Lanthanum aluminate (E_g = 5.6 eV) is an insulator. LaIn₃ has no forbidden gap: it is a metal.